Values from experiment

composition & method & value [atomic fraction of Cu] \\
\hline
Ni (Fm-3m, polycrystal): Approximate critical Cu fraction y in fcc Ni(1-y)Cu(y) at which the ferromagnetic Curie temperature, falling as Cu replaces Ni, reaches zero & experiment & 0.54 \\